CsNi₂Se₂
Band-gap energy: 0 eV

cesium chlorostannate (Cs₂SnCl₆)
Band-gap energy: 3.9 eV

Cs3Bi1.6Sb0.4Br9
Band-gap energy: 2.52 eV

CsGaSe₃
Band-gap energy: 2.17 eV

CsBa₂GeS₄Cl
Band-gap energy: 3.33 eV

CsSn₂Br₅
Band-gap energy: 3.3 eV

cesium auride
Band-gap energy: 2.5 eV

Cs2SnCl2.97Br3.03
Band-gap energy: 3.59 eV

caesium triiodide
Band-gap energy: 1.79 eV

Cs₂SnS₁₄
Band-gap energy: 2.44 eV